The accepted value for the band gap of Cs₃Bi₂Br₉ is around 2.54 eV.

Bi₂OS₂ possesses a band gap of 0.99 eV.